| compound | unit cell, measured |
|---|---|
| Nb10Ge7 (P63/mcm) | a = 7.783 Å, c = 5.39 Å |
| NiP2H24C4O14 (P21/c, 115 K) | 8.92 Å³ per atom |
| ZrB2 (P6/mmm, polycrystal, 87.2% dense) | a = 3.159 Å |
| Cu0.9Zn0.1Cr2S4 (Fd-3m) | a = 9.849 Å |
| CaMgSiO4 (Pnma) | a = 11.105 Å, b = 6.381 Å, c = 4.821 Å, 12.20 Å³ per atom |
| Cu4CoGe2S7 (C2, 296 K) | a = 11.728 Å |
| CuTe (Pmmn, powder) | b = 4.09 Å |
| H12C5NClO (P21/c, 173 K) | 9.05 Å³ per atom |
| Cs3CdH5 (I4/mcm) | a = 8.424 Å, c = 12.592 Å |
| Na2AlCoF7 (C2/c) | 12.01 Å³ per atom |
| HoPd3S4 (Pm-3n, powder) | a = 6.635 Å |
| TiPt (Pmma, powder) | b = 2.73 Å |
| Na2NiH6C4N4O3 (P-1, 100 K) | 12.15 Å³ per atom |
| ReP2H18C6Cl4 (P21/c, 213 K) | 11.84 Å³ per atom |
| Fe1.08Te0.77Se0.23 (P4/nmm) | a = 3.81 Å, c = 6.172 Å |
| ZrGeIr (Pnma, polycrystal) | a = 6.569 Å, b = 4.027 Å, c = 7.528 Å |